| Material | $E_g$ (eV) |
|---|---|
| Rb2Hg3Sn2S8 | 2.4 |
| Pb2.2Sn0.8O4 | 2.5 |
| CsSn2Br5 | 3.3 |
| SnSe0.67S0.3I0.03 | 0.97 |
| NaSn0.5Mn0.5S2 | 0.7 |
| CsSnBrCl2 | 2.42 |
| SnS0.83Se1.17 | 1.53 |
| sodium orthothiostannate (Na4SnS4) | 3.25 |
| Sr0.98Ba0.02SnO3 | 3.97 |
| Li2BaSnS4 | 3.07 |